Consider CuBiSCl₂, which has a forbidden gap of 1.44 eV.

LaCu₂Si₂ is metallic, so its forbidden gap is 0 eV.